Na₂In₂GeS₆ has a 3.17 eV band gap. NaScTe₂ is characterized by a band gap of 1.2 eV. For NaSnAsS₄, Eg = 2.17 eV. NaBiMo1.5W0.5O8 has a wider band gap (3.13 eV) than NaCu₅S₃ (0.49 eV). Consider NaMnPO₄, which has a band gap of 5.18 eV. Going from Na0.3K0.7Ag2PS4 to Na₂H₃C₃N₃O₄, the band gap rises from 2.89 eV to 5.06 eV. The valence and conduction bands of NaLa(WO₄)₂ are separated by around 4.07 eV. The valence and conduction bands of Na₂ZnGe₂Se₆ are separated by 2.36 eV.